Experimental results

Ba5Al5Sn (P-6m2) | experimental | unit cell a = 6.05 Å, c = 11.09 Å
C18H8N4O2 (P21/c, 296 K) | experimental | unit cell a = 3.89 Å
Pr2Co3Ge5 (Ibam, powder, orthorhombic U2Co3Si5 type) | experimental | unit cell a = 9.8 Å, b = 11.76 Å, c = 5.95 Å
NdSi2Ru2 (I4/mmm) | experimental | unit cell a = 4.19 Å, c = 9.75 Å, 17.1 Å³ per atom
H5C3SN (C2/c, 293 K) | experimental | unit cell 10.3 Å³ per atom
Ba4Ru3O10 (Cmce, 295 K) | experimental | unit cell a = 5.78 Å, b = 13.27 Å, c = 13.08 Å
Zn2TeCl2O3 (Pccn, 123 K) | experimental | unit cell a = 10.45 Å, b = 15.5 Å, c = 7.65 Å, 19.3 Å³ per atom
C2H4N4 (P21/c, 200 K) | experimental | unit cell a = 3.79 Å, b = 12.41 Å, c = 9.12 Å